Experimental results

compound	unit cell (measured)
CsAsF4 (P21)	21.10 Å³ per atom
C7H7NO6Zn (C2/c, 296 K)	9.58 Å³ per atom
Mg2SiO4 (Imma)	a = 5.7 Å, b = 11.438 Å, c = 8.257 Å, 9.61 Å³ per atom
NaTa3O8 (Ibam)	a = 7.242 Å, b = 10.462 Å, c = 7.001 Å, 11.05 Å³ per atom
Bi2PbS4 (Pnma)	a = 11.79 Å, b = 4.1 Å, c = 14.59 Å, 25.19 Å³ per atom
ZrP1.54S0.46 (P4/nmm, tetragonal PbFCl type)	a = 3.585 Å, c = 7.804 Å
SiH10C5 (P21, 150 K)	11.17 Å³ per atom
Zr3V3O (Fd-3m)	a = 12.17 Å, 16.09 Å³ per atom